Some typical values of the band gap are 1.63 eV for CZGSe, 1.3 eV for CuNb₃O₈, 0 eV for copper (Cu), 3.2 eV for cuprous chromite (CuCrO₂), 3.1 eV for SrCuSF and 2.21 eV for CuAl0.5Ga0.5Se2.